Y₃Ga₅O₁₂ is an insulator with a band gap of approximately 6.6 eV. For LaGa₂, the band gap is zero. HgGa₂S₄ is a semiconductor. Its band gap is approximately 2.84 eV. Take the band gap of Al0.8Ga0.2Sb to be about 1.49 eV. KGaGeSe₄ is characterized by a band gap of 2.32 eV. Cs₂Ga₂S₅ possesses a band gap of 2.91 eV. The band gap is 7.1 eV in GaPO₄, against 3.27 eV in Li0.5Zn0.5Ge1.5Ga0.5N3. Zn0.9Ge0.9Ga0.2N2 is a wide-gap material with a band gap of 3.05 eV. What is the band gap of Cs₂Ga₂Se₅? It is 2.08 eV.